Reported measurements

YbPtIn (P-62m, from the inverse magnetic susceptibility, on a single crystal) | lab-measured | effective paramagnetic moment 4.3 μB